LaCo9Si4
Band gap: 0 eV

Cd4SiS6
Band gap: 2.75 eV

CrSiTe3
Band gap: 0.4 eV

Sr2MgSi2O7
Band gap: 7.0 eV

UNi2Si2
Band gap: 0 eV

YFe2SiC
Band gap: 0 eV